Another example is Sr2FeGe2S6O, with a band gap of 2.24 eV.

AgCNO is a wide-gap material whose band gap is 4.0 eV.